It takes approximately 2.43 eV to lift an electron across the forbidden gap of LiMgP.

Mg2GeSe4 is a semiconductor with a forbidden gap of around 2.02 eV.

Al2Mg3 has no forbidden gap: it is a metal.

MgBr2 is characterized by a forbidden gap of around 8.2 eV.

HgMg2 has a forbidden gap of 0 eV. It is a metal.

What is the forbidden gap of CeMg3? It has none, as it is a metal.